## MnSb (P63/mmc, powder): Lower bound (reported as over 0.5%) on the spontaneous volume change of MnSb on cooling into the ferromagnetic state, relative to the linear high-temperature paramagnetic trend; positive means the ordered state is larger
Measured results
value: 0.5 %